Table 6. Band-gap energy of some solids
Material	E_g (eV)
SmFeO3	2.06
Tl2SnTe5	0.25
SnWO4 (α)	1.7
BaCu2Ge0.3Sn0.7Se4	1.57
SnCu5	0
NbSn2	0
Ga2SnTa5	0
Cu2BaSnSe4	1.72
SrSnP	0
Sn3N4	1.55